Some typical values of the forbidden gap are 1.0 eV for Ag2S (monoclinic), 1.38 eV for Pb14As6S23, 1.35 eV for WS2 and 0.9 eV for IrS2.